The band gap is 2.61 eV in C10H4N4S4, against 1.55 eV in Cu2BaSnSe3S.

Another example is Tl3Bi3(PS4)4, with a band gap of 1.88 eV.

How wide is the band gap in Cs2ZnGe3S8? It's approximately 3.32 eV.

What is the band gap of Na2In2SiS6? It is around 3.27 eV.

Take the band gap of Rb2AgPS4 to be 2.6 eV.

Cu3PS3Se exhibits a band gap of approximately 2.06 eV.

LaS0.108Se0.892F has a 2.23 eV band gap.

The band gap of PdPS is 1.4 eV.

Another example is SrCdSnS4, with a band gap of 2.05 eV.